With a band gap of approximately 1.4 eV, CdSe0.4Te0.6 is a semiconductor.

For CsAgTeS₃, the band gap is around 2.4 eV.

Going from SiBiTe₃ to CsZnHoTe₃, the band gap rises from 0.25 eV to 2.12 eV.